What is the bandgap of LaNi₂P₂? It has none, as it is a metal. It takes 11.61 eV to lift an electron across the bandgap of Kr. KSbP₂S₆ is a semiconductor whose bandgap is approximately 2.9 eV. KHgC₄ is a metallic conductor, and has no bandgap.